Bandgap
- NaBa4Ge3S10Cl: 3.49 eV
- Ba8Al2IrO14: 0.7 eV
- BaFe2S3: 0.16 eV
- Ba5(BO3)3F: 5.3 eV
- BaSbPt: 0 eV
- BaAl2B2O7: 6.19 eV
- BaCuTeF: 2.3 eV
- BaSrInO3F: 4.08 eV
- BaSn3: 0 eV
- K2BaP2S6: 4.1 eV